| Crystal | $E_g$ (eV) |
|---|---|
| Pb₄(BO₃)₂SO₄ | 3.65 |
| Cs₂HgSe₂(H₂O)₂ | 2.4 |
| Bi₄ClI₃O₄ | 1.81 |
| BaZn(SeO₃)₂ | 3.8 |
| K₃WO₃F₃ | 4.3 |
| BaSn(PO₄)₂ | 3.65 |